| composition | unit cell, measured |
|---|---|
| Ca3CrN3 (Cmcm) | a = 8.5 Å, b = 10.28 Å, c = 5.03 Å, 15.7 Å³ per atom |
| BaCINO (Cmcm, powder, 298 K) | a = 5.69 Å, b = 13.19 Å, c = 6.65 Å |
| Na2CO3 (C2/m, 295 K) | a = 8.92 Å, b = 5.25 Å, c = 6.05 Å |
| KMnP (P4/nmm, powder, 295 K) | a = 4.25 Å |
| Pr2CdNi2 (P4/mbm) | a = 7.53 Å, c = 3.81 Å, 21.6 Å³ per atom |
| Nb4Ag2O11 (Cc) | 12.1 Å³ per atom |
| BaGd2NiO5 (Immm) | a = 3.79 Å, b = 5.83 Å, c = 11.48 Å, 14.1 Å³ per atom |
| GePb3O5 (P21) | 16.7 Å³ per atom |